Plutonium phosphide has a band gap of 0 eV. It is a metal. PuPt₂ has a band gap of 0 eV. It is a metal. Plutonium monosulfide is a narrow-gap material whose band gap is around 0.24 eV. For PuPd₃, the band gap is zero. Plutonium sesquicarbide is a metal, with no band gap. The accepted value for the band gap of platinum diantimonide (PtSb₂) is 0.1 eV.